Another example is Ga2Se3 (sphalerite), with a band gap of approximately 1.98 eV.

Cr2GaC has no band gap: it is a metal.

UGa3 has no band gap: it is a metal.

Ga1.2In0.8O3 is a wide-gap material. Its band gap is 3.82 eV.